C14H8S2
Forbidden gap: 3.25 eV

C20H6F12N2S2
Forbidden gap: 2.91 eV

C10H4N4S4
Forbidden gap: 2.61 eV

CuSCN
Forbidden gap: 3.5 eV

KCdCO3F
Forbidden gap: 5.11 eV

Ti2GeC
Forbidden gap: 0 eV

DyNi2B2C
Forbidden gap: 0 eV

C28H20F4N6
Forbidden gap: 0.81 eV

AgCNO
Forbidden gap: 4.0 eV

V2AsC
Forbidden gap: 0 eV